Another example is Ag2Nb4O11, with a bandgap of approximately 3.1 eV. Silver bismuth tetraiodide (AgBiI4) (Eg = 1.72 eV) is a semiconductor. AgY is a metallic conductor, and has no bandgap. Silver thiogallate (AgGaS2) has a bandgap of around 2.7 eV. AgPbSbS3 is a semiconductor whose bandgap is approximately 1.5 eV. Silver monobromide is a semiconductor whose bandgap is approximately 2.6 eV.